{"formula": "KMnF3 (I4/mcm): Approximate rms width of the spatial distribution of the MnF6 octahedral rotation angle in the tetragonal phase when 2% of the K is replaced by Rb (x = 0.02), as a percentage of the average rotation angle", "source": "measured", "value [% of the average rotation angle]": 7.5}